Values from experiment

Researchers measured Sn (I41/amd) and found that its elastic constant C12 is 59.8 GPa. When Na (Im-3m) is measured, the elastic constant C12 is 6.3 GPa. When Si3N4 (P63/m) is measured, the elastic constant C12 is 195 GPa. When Fe81.23Ga18.6C0.17 (Im-3m) is measured, the elastic constant C12 is 145.3 GPa.